K2Na2Sn3S8 has a wider band gap (2.38 eV) than NaSbS2 (1.73 eV).